Energy gap
- Ti0.95Zr0.05O2: 2.81 eV
- Sm₂Ti₂S₂O₅: 2.0 eV
- Li₂IrO₃: 0.34 eV
- BaZr0.5Sn0.5O3: 4.2 eV